{"formula": "Gd2O3 (I213)", "source": "lab-measured", "unit cell": "a = 10.79 Å, 15.7 Å³ per atom"}
{"formula": "NbSb2 (C2/m)", "source": "lab-measured", "unit cell": "22.3 Å³ per atom"}
{"formula": "Sn2SbS2I3 (Cmcm)", "source": "lab-measured", "unit cell": "a = 4.28 Å"}
{"formula": "BH2N (P43212)", "source": "lab-measured", "unit cell": "a = 5.46 Å, c = 16.31 Å, 10.1 Å³ per atom"}
{"formula": "Nd10W2O21 (Pbcn, powder, orthorhombic Pbcn)", "source": "lab-measured", "unit cell": "a = 16.42 Å, b = 10.9 Å, c = 10.93 Å"}
{"formula": "MoIr3 (P63/mmc)", "source": "lab-measured", "unit cell": "a = 5.49 Å, c = 4.38 Å, 14.3 Å³ per atom"}
{"formula": "Ce0.9477Pr0.0523O2 (Fm-3m, nanostructure)", "source": "lab-measured", "unit cell": "a = 5.43 Å"}
{"formula": "Co2SiO4 (Pnma, powder)", "source": "lab-measured", "unit cell": "c = 4.78 Å"}
{"formula": "SmGdO3 (C2/m, powder, monoclinic B-type, 300 K)", "source": "lab-measured", "unit cell": "a = 14.14 Å, b = 3.6 Å, c = 8.81 Å"}
{"formula": "EuC6 (P63/mmc, powder)", "source": "lab-measured", "unit cell": "a = 4.32 Å, c = 9.76 Å"}
{"formula": "Au3F8 (P21/c)", "source": "lab-measured", "unit cell": "14.7 Å³ per atom"}
{"formula": "K2AlF5 (P4/mmm, powder, Cs2MnF5 structure type, tetragonal)", "source": "lab-measured", "unit cell": "a = 5.97 Å, c = 3.7 Å"}
{"formula": "Gd3Pt4Ge6 (Pnma, polycrystal)", "source": "lab-measured", "unit cell": "a = 25.96 Å, b = 4.34 Å, c = 8.73 Å"}
{"formula": "Fe2.96Nd0.04O4 (Fd-3m, doped, cubic spinel, 300 K)", "source": "lab-measured", "unit cell": "a = 8.42 Å"}
{"formula": "K4CdAs2 (R-3m)", "source": "lab-measured", "unit cell": "a = 5.8 Å, c = 27.72 Å"}
{"formula": "Nb(SeI)2 (P-1)", "source": "lab-measured", "unit cell": "a = 7.06 Å, b = 7.2 Å, c = 7.75 Å"}
{"formula": "Co1.4MnGa1.6 (F-43m)", "source": "lab-measured", "unit cell": "a = 5.83 Å"}
{"formula": "ZnAl2O4 (Fd-3m, powder, cubic spinel)", "source": "lab-measured", "unit cell": "a = 8.09 Å"}
{"formula": "Na3ScF6 (P21/c)", "source": "lab-measured", "unit cell": "b = 5.8 Å"}
{"formula": "Sr3NiIrO6 (R-3c, powder, rhombohedral chain structure (K4CdCl6-type), hexagonal setting, 100 K)", "source": "lab-measured", "unit cell": "a = 9.61 Å, c = 11.17 Å"}
{"formula": "SrLiAs (Pnma)", "source": "lab-measured", "unit cell": "a = 7.65 Å, b = 4.52 Å, c = 8.04 Å"}
{"formula": "CuH2Pb2I2BrO2 (I41/acd, 298 K)", "source": "lab-measured", "unit cell": "a = 14.56 Å, c = 16.3 Å, 21.6 Å³ per atom"}
{"formula": "BaLi2.14Cd10.86 (Fm-3c, cubic NaZn13 type, 200 K)", "source": "lab-measured", "unit cell": "a = 13.55 Å"}
{"formula": "Mn0.8Mg0.2TiO3 (R-3)", "source": "lab-measured", "unit cell": "a = 5.12 Å, c = 14.21 Å"}
{"formula": "Mn0.95Pd0.05CoGe (P63/mmc, 295 K)", "source": "lab-measured", "unit cell": "a = 4.08 Å, c = 5.29 Å"}
{"formula": "BaSn0.92Sb0.08O3 (Pm-3m)", "source": "lab-measured", "unit cell": "a = 4.13 Å"}
{"formula": "AgIn5Te8 (P-42m, polycrystal)", "source": "lab-measured", "unit cell": "a = 6.21 Å, c = 12.46 Å"}
{"formula": "Mn0.97Fe0.03CoGe (P63/mmc, 295 K)", "source": "lab-measured", "unit cell": "a = 4.08 Å, c = 5.29 Å"}
{"formula": "ZnIn2S4 (P-3m1)", "source": "lab-measured", "unit cell": "a = 3.85 Å, c = 24.68 Å, 22.6 Å³ per atom"}
{"formula": "YOs2Si2 (I4/mmm)", "source": "lab-measured", "unit cell": "a = 4.14 Å"}
{"formula": "ZrCoF6 (R-3)", "source": "lab-measured", "unit cell": "a = 5.47 Å, c = 13.98 Å, 15.1 Å³ per atom"}
{"formula": "BaNa2Si2O6 (P21)", "source": "lab-measured", "unit cell": "14.0 Å³ per atom"}